Band gap
- La₂CaB₁₀O₁₉: 8.3 eV
- La₅Rh₄: 0 eV
- ZnLa₂Se₄: 1.86 eV
- Sr0.97La0.03TiO3: 3.12 eV